Q: What Néel temperature has been measured for Nd3BWO9 (P63, by heat capacity, on a single crystal)?
A: 0.3 K.

Q: What Néel temperature has been measured for GdMnO3 (Pnma, of the Mn moments, by heat capacity, on a single crystal, for Mn)?
A: 41.5 K.

Task: give the experimental result for EuIn2As2 (P63/mmc, by neutron diffraction, on a single crystal).
Answer: Néel temperature 17.6 K

Q: What Néel temperature has been measured for Mn2FeWO6 (R3, roughly)?
A: 75 K.

Q: What Néel temperature has been measured for HoSnPd2 (Fm-3m, by neutron scattering)?
A: 5 K.

Task: give the experimental result for BaYCo2O5 (P4/mmm, roughly, from the magnetic susceptibility, on a powder).
Answer: Néel temperature 330 K

Q: What Néel temperature has been measured for LiFeSi2O6 (P21/c, by muon-spin relaxation, on small single crystals)?
A: 18.5 K.

Task: give the experimental result for GdAs (Fm-3m).
Answer: Néel temperature 18.7 K

Task: give the experimental result for ErIr2Si2 (I4/mmm).
Answer: Néel temperature 10 K

Task: give the experimental result for EuGePt (P213).
Answer: Néel temperature 3.3 K

Task: give the experimental result for DySiIr (Pnma, by magnetic measurements, on a polycrystal).
Answer: Néel temperature 7 K

Q: What Néel temperature has been measured for Ge2MgSm2 (P4/mbm)?
A: 13 K.

Task: give the experimental result for Li2Ni(WO4)2 (P-1, roughly, into an incommensurate order, by nuclear magnetic resonance, on a powder).
Answer: Néel temperature 18 K

Q: What Néel temperature has been measured for Co3TeO6 (C2/c, by neutron diffraction, on a single crystal)?
A: 26 K.

Task: give the experimental result for Ag2Ge2Nd (I4/mmm, by magnetic susceptibility, on a single crystal).
Answer: Néel temperature 2 K

Q: What Néel temperature has been measured for GdTiSi (P4/nmm, of the Gd moments, for Gd)?
A: 400 K.

Task: give the experimental result for CsCoO2 (Cmce, by muon-spin relaxation).
Answer: Néel temperature 423.7 K

Q: What Néel temperature has been measured for UBi2 (P4/nmm)?
A: 183 K.

Q: What Néel temperature has been measured for Ga12PdSm2 (P4/nbm, by magnetic measurements, on a single crystal)?
A: 7.5 K.

Q: What Néel temperature has been measured for ErP (Fm-3m, by neutron diffraction)?
A: 3.1 K.

Task: give the experimental result for Na2Mn3Cl8 (R-3m, by neutron diffraction and magnetic measurements, on a powder).
Answer: Néel temperature 1.6 K

Q: What Néel temperature has been measured for GeRhTm (Pnma)?
A: 6 K.

Task: give the experimental result for MnSiN2 (Pna21, by magnetic susceptibility, on a polycrystal).
Answer: Néel temperature 443 K

Q: What Néel temperature has been measured for O7Ru2Sm2 (Fd-3m, roughly, of the Ru moments, by muon spin relaxation, on a polycrystal, for Ru)?
A: 127 K.

Task: give the experimental result for NiI2 (R-3m, from the magnetic susceptibility, on a single crystal).
Answer: Néel temperature 76 K

Task: give the experimental result for HoSiIr (Pnma, by magnetic measurements, on a polycrystal).
Answer: Néel temperature 4.8 K

Q: What Néel temperature has been measured for Al8EuFe4 (I4/mmm, of the Fe moments, from susceptibility and Mössbauer spectra, for Fe)?
A: 140 K.

Q: What Néel temperature has been measured for Yb2O3 (Ia-3)?
A: 2.3 K.

Q: What Néel temperature has been measured for HoInAu (P-62m, from the magnetisation, on a polycrystal)?
A: 4.8 K.

Task: give the experimental result for GdPdSn (Pnma, by magnetic susceptibility).
Answer: Néel temperature 14.5 K

Task: give the experimental result for CeAu2Si2 (I4/mmm, by ac susceptibility, on a polycrystal).
Answer: Néel temperature 10 K

Q: What Néel temperature has been measured for Gd2CoGa8 (P4/mmm, of the Gd moments, from the heat capacity, on a single crystal, for Gd)?
A: 20 K.